The band gap is 1.8 eV for barium tantalum oxynitride (BaTaO₂N), 4.4 eV for CsNdTa₂O₇, 4.5 eV for CsIO₂F₂, 0.08 eV for cadmium osmate (Cd₂Os₂O₇), 1.34 eV for Ho₄O₄Se₃ and 3.2 eV for BiOIO₃.